Some typical values of the gap are 0 eV for ErB4Rh4 and 6.42 eV for CH6BF4N3.